Laboratory data

compound, source, value [1e-2 A per unit CdTe mole fraction]
"CdTe (F-43m): Linear (Vegard) slope of the cubic lattice constant of CdTe-HgTe alloys with CdTe mole fraction, from 6.4637 A at HgTe; positive means the lattice grows with Cd, so replacing all Cd by Hg shrinks it by 0.0202 A", measured, 2.02